It takes 1.6 eV to lift an electron across the band gap of ErMnO3. Consider Mn0.47Zn0.53SiN2, which has a band gap of 3.8 eV.